What is the band gap of NaLa(WO4)2? It is 4.07 eV.

La2SnSe5 is characterized by a band gap of around 1.65 eV.

It takes about 0.15 eV to lift an electron across the band gap of La3Sb4Au3.

LaIr2Si2 has no band gap: it is a metal.

LaPd2Sb2 is a metal, with no band gap.

Lanthanum monoxide has no band gap: it is a metal.